Dodecacalcium hepta-aluminate possesses a band gap of about 7.0 eV. BiGaTeO₆ and CsH₃(SeO₃)₂ have band gaps of 3.49 and 4.77 eV, respectively. Another example is Pb₂BO₃Br, with a band gap of approximately 3.33 eV. Copper(II) metaborate possesses a band gap of about 4.0 eV. Take the band gap of RbZn₂BO₃Cl₂ to be about 6.26 eV.